Na2In2GeS6 has a wider band gap (3.17 eV) than thulium(III) sulfide (Tm2S3) (2.43 eV). Sr3GeOS4 is a wide-gap material with a band gap of 4.1 eV. It takes approximately 3.1 eV to lift an electron across the band gap of La3Ge2S8I.